LiMgBi's forbidden gap is 0.4 eV. Cd0.97Be0.03Te has a forbidden gap of approximately 1.61 eV. Be5Ir is metallic, so its forbidden gap is 0 eV. BeAl2O4 is known to have a forbidden gap of 9.0 eV. OsBe2 is metallic, so its forbidden gap is 0 eV. LaBe13 is metallic, so its forbidden gap is 0 eV. The forbidden gap in Be2SiO4 amounts to around 8.5 eV. TiBe2 is a metal (Eg = 0 eV). ZrBe13 is metallic, so its forbidden gap is 0 eV. BeAu has a forbidden gap of 0 eV. It is a metal.